The conduction band of Li3AlN2 lies 4.4 eV above its valence band.

Another example is Zn0.9Ge0.9Ga0.2N2, with a band gap of approximately 3.05 eV.